Magnesium metagermanate is known to have a band gap of 5.68 eV.

NaBa4Ge3S10Cl exhibits a band gap of around 3.49 eV.